The bandgap is 0 eV for BaPb3, 2.94 eV for Ba2In2O5, 1.7 eV for YBa2Cu3O6, 5.3 eV for Ba5(BO3)3F, 1.65 eV for CuBaSiTe3, 0 eV for BaCu13, 1.7 eV for Ba2PbO4, 2.58 eV for Ba3SiSe5, 1.7 eV for BaNbO2N and 2.3 eV for BaCu2S2.